The band gap is 0 eV for RuB2, 0.3 eV for Al2Ru, 0 eV for Mo0.5Ru0.5 and 0 eV for YB2Ru3.